Measured properties

In the laboratory, Te (P3121) shows an elastic constant C11 of 32.57 GPa.

In the laboratory, Mn2SiO4 (Pnma) shows an elastic constant C11 of 165.6 GPa.